| Material | Forbidden gap (eV) |
|---|---|
| Cs₂HgSn₃Se₈ | 1.96 |
| Cs₂MgSn₃Se₈ | 1.92 |
| SnO₂ | 3.6 |
| Tl0.9In0.9Sn0.1Se2 | 1.66 |
| Ce₃Sn | 0 |
| ZnSnP₁₄ | 1.6 |
| Sn₂SbS₂I₃ | 1.5 |
| Ge0.946Sn0.054 | 0.61 |
| Cs₂ZnSn₃Se₈ | 2.12 |
| Sn₃N₄ | 1.55 |